What is the bandgap of Tm(IO₃)₃? It is about 4.1 eV.

Cd₂P₃I has a 1.74 eV bandgap.